CsTaWO₆
Energy gap: 3.5 eV

Ca₃WO₆
Energy gap: 3.6 eV